Sc2O3
Band gap: 6.0 eV

Li0.031Ni0.969O
Band gap: 3.84 eV

YMnO3
Band gap: 1.28 eV

SmNbO4
Band gap: 4.95 eV